Table 6. Energy gap of some solids
Material	Eg (eV)
lead selenite	3.17
BiOBr0.875I0.125	2.0
calcium metatantalate	4.0
Cu2WO4	1.97
Ba3GeO	0.58
SrGeOS2	3.9
LaTaO2N	1.9
NaLa(WO4)2	4.07
SmInO3	4.12
GeFe2O4	2.3